The band gap of PuC is 0 eV, as it is metallic.

B4.3C (Eg = 2.09 eV) is a semiconductor.

What is the band gap of Mo2GaC? It has none, as it is a metal.

C2ReW has a band gap of 0 eV. It is a metal.

Ti3GeC2 is a metallic conductor, and has no band gap.

Consider Cs2SnCl2.57Br3.43, which has a band gap of 3.51 eV.

ScBr3 is characterized by a band gap of 3.5 eV.

It takes 2.43 eV to lift an electron across the band gap of Hg3AsS4Br.

The conduction band of Cs2TiBr6 lies about 1.8 eV above its valence band.

Cs2Sn0.5Ti0.5Br6 (Eg = 1.82 eV) is a semiconductor.